Take the energy gap of mercury indium selenide to be 1.45 eV. What is the energy gap of HgMg2? It has none, as it is a metal. HgTlS2 is known to have an energy gap of 1.28 eV. It takes around 1.85 eV to lift an electron across the energy gap of KHgSbSe3. The conduction band of HgGaInS4 lies 2.41 eV above its valence band. Cs2Hg6S7 is a semiconductor with an energy gap of approximately 1.63 eV.